The gap of CsCuPSe₃ is around 2.44 eV. Take the gap of MgSe to be 4.05 eV.